Laboratory data

## Fe1.04Ni2.96 (Fm-3m)
Measured results
elastic constant C44: 127 GPa

## Mn3Ge (P63/mmc, hexagonal)
Measured results
elastic constant C44: 48.7 GPa

## RbBr (Fm-3m, at 4.2 K, on a single crystal)
Measured results
elastic constant C44: 4.08 GPa

## Y3Al5O12 (Ia-3d, 295 K)
Measured results
elastic constant C44: 115.1 GPa